| Material | $E_g$ (eV) |
|---|---|
| vanadium-gallium | 0 |
| CsGaSe3 | 2.17 |
| BaGa2SiS6 | 3.75 |
| Cs2Ga2S5 | 2.91 |